Some typical values of the energy gap are 2.47 eV for Na2In2GeSe6, 1.8 eV for InTlSnS4, 1.85 eV for Na0.75Cu0.25In5S8, 1.98 eV for Ga0.2In1.8Se3, 1.3 eV for CuIn5S8, 0.55 eV for In0.14Ga0.86Sb, 0.5 eV for Ga0.75In0.25Sb, 0 eV for CaPtIn2, 0 eV for Ce3PtIn11 and 2.3 eV for Al0.9In1.1Se3.